What is the band gap of UMn2Ge2? It has none, as it is a metal.

Consider LaMnPO, which has a band gap of approximately 1.0 eV.

How wide is the band gap in MnGa2S4? It's about 3.47 eV.

What is the band gap of Co2MnSi? It has none, as it is a metal.